Experimental results

formula	value (experimental) [x 10^-3 (relative volume change)]
Fe (Im-3m): Spontaneous volume magnetostriction of bcc Fe, (V ferromagnetic - V paramagnetic)/V paramagnetic, positive when ferromagnetic order expands the crystal; the smaller of Ridley and Stuart's two values (published values disagree in size and sign)	3.3